Values from experiment

Fe2P (P-62m, at 4.2 K, by magnetisation measurements, on a single crystal) | measured | magnetic anisotropy constant 2.32 MJ/m³